Band gap
- Bi5O7I: 2.59 eV
- Bi4O5I2: 2.18 eV
- Bi3In5: 0 eV
- Bi2Rb: 0 eV